In1.2Ga0.8HgSe4 is a semiconductor with a band gap of about 1.79 eV.

The accepted value for the band gap of HfS0.51Se1.49 is about 1.35 eV.

The band gap is 1.7 eV in SbSeI, against 1.08 eV in Tl2Sn(AsSe3)2.

The valence and conduction bands of YbSe are separated by approximately 1.35 eV.

With a band gap of approximately 1.8 eV, Se (hexagonal) is a semiconductor.